For Ga0.2In0.8P, the bandgap is 1.54 eV. YInO3 is characterized by a bandgap of 3.8 eV. Ba2GdInSe5 is known to have a bandgap of about 2.24 eV. InHg is a metallic conductor, and has no bandgap. GaInP2 is a semiconductor whose bandgap is 1.9 eV. The bandgap of Ga0.6In1.4Se3 is 2.09 eV.